What is the band gap of B12Sc? It has none, as it is a metal.

Sr4Sc2O6Ni2P2 is a metal, with no band gap.

Going from Sc2Se3 to Ba2SrSc2Cu2S2O5, the band gap rises from 2.13 eV to 3.12 eV.